Table 1. Bandgap of some solids
Material	$E_g$ (eV)
LuRh2	0
LaRh3Si2	0
RhI3	1.2
Rh2Sr	0
RuAs2	0.8
SrRu4Sb12	0